Bismuth orthotantalate has a wider band gap (2.7 eV) than EuV2BiO8 (2.64 eV).

Bi5O7I has a 2.59 eV band gap.

The band gap of Cs2BiAgCl6 is about 2.77 eV.

The conduction band of Ge(BiTe2)2 lies 0.2 eV above its valence band.

EuFBiS2 has a band gap of 0 eV. It is a metal.

Another example is AgPbBiTe3, with a band gap of 0.28 eV.

Cs3Bi2I6Cl3 exhibits a band gap of about 2.07 eV.

Eg(Bi2Te2.1Se0.9) = 0.33 eV.

Bi2W2O9 is known to have a band gap of 3.0 eV.